With a band gap of 2.96 eV, Sr₂V₂Se₃O₁₃ is a semiconductor. The valence and conduction bands of Sr₂CaMoO₆ are separated by 2.7 eV. With a band gap of 4.7 eV, strontium yttrium tantalate is a wide-gap material. With a band gap of 3.9 eV, SrGeOS₂ is a wide-gap material.